{"formula": "NaF (Fm-3m, with the zero-point energy taken out)", "source": "experimental", "cohesive energy [eV per atom]": 4}
{"formula": "BN (F-43m, with the zero-point energy taken out)", "source": "experimental", "cohesive energy [eV per atom]": 6.8}